Laboratory data

| compound | value [mol% Yb2O3], experimental |
|---|---|
| LaYbO3 (Pnma, polycrystal, 1873 K): Solubility limit of excess Yb (Yb in place of La) in perovskite LaYbO3: Yb2O3 content of the perovskite in equilibrium with cubic Yb2O3 at 1873 K, against 50 mol% when stoichiometric; uncertainty about 3 mol%; site occupancy was not measured | 54 |